composition & method & unit cell \\
\hline
Co3Sn1.2In0.8S2 (R-3m, 298 K) & experiment & a = 5.32 Å, c = 13.42 Å \\
EuGeS3 (P-1) & experiment & a = 8.39 Å \\
Na2Cu3Ge4O12 (P-1, 298 K) & experiment & 12.1 Å³ per atom \\
V2WO6 (P42/mnm) & experiment & a = 4.62 Å, c = 8.9 Å, 10.6 Å³ per atom \\
Ba2TiO4 (P21/c) & experiment & 17.6 Å³ per atom \\
C4H2NS (P21/c, 153 K) & experiment & 11.7 Å³ per atom \\
ZnHOF (Pnma) & experiment & a = 10.23 Å, b = 3.11 Å, c = 4.72 Å, 9.4 Å³ per atom \\
K2MgH8S2O12 (P21/c, 100 K) & experiment & 10.9 Å³ per atom \\
NdFeO3 (Pnma, polycrystal, 295 K) & experiment & a = 5.58 Å \\
Rb4P3Pd3S12 (Pm-3n) & experiment & a = 12 Å, 39.3 Å³ per atom \\
Cs3CaBiP4O14 (P212121, 293 K) & experiment & a = 9.29 Å, b = 9.43 Å, c = 17.62 Å, 16.8 Å³ per atom \\
LiSmP4O12 (C2/c, 298 K) & experiment & 12.6 Å³ per atom \\
Sb (R-3m, 78 K) & experiment & a = 4.3 Å, c = 11.23 Å, 30.0 Å³ per atom \\
C12H10BrI3N2Pb (P21/c, 293 K) & experiment & 16.0 Å³ per atom \\
KB3H3 (Fm-3m) & experiment & a = 8.84 Å, 12.3 Å³ per atom \\
C7H5NO4 (P-1, 20 K) & experiment & 9.9 Å³ per atom \\
Th3P4 (I-43d) & experiment & a = 8.62 Å, 22.9 Å³ per atom \\
TlNbOCl4 (Pbca) & experiment & a = 12.6 Å, b = 7.92 Å, c = 15.07 Å \\
Sc2GeO5 (C2/c) & experiment & 12.7 Å³ per atom \\
Mg0.9Fe0.1SiO3 (Pnma, powder, orthorhombic perovskite, Pbnm setting) & experiment & a = 4.8 Å, b = 4.94 Å, c = 6.92 Å \\
Ta2FeO6 (P42/mnm) & experiment & a = 4.75 Å, c = 9.19 Å, 11.5 Å³ per atom \\
Al3Ti0.81Sc0.19 (I4/mmm) & experiment & a = 3.85 Å, c = 8.58 Å \\
Nb0.573Mn0.783Co1.644 (Fd-3m) & experiment & a = 6.74 Å \\
AlMo4S8 (F-43m) & experiment & a = 9.72 Å, 17.7 Å³ per atom \\